Table 7. Band gap of some solids
Material	E_g (eV)
Y4O4Se2.83	1.28
CuGa3Se5	1.82
CaFeSeO (Pnma)	1.83
Na4SnSe4	2.17
HfS1.6Se0.4	1.73
LiEuPSe4	2.0
Ga0.6In1.4Se3	2.09
Ga4SnSe7	2.55
Nb5Se4	0
GaTe0.6Se0.4	1.78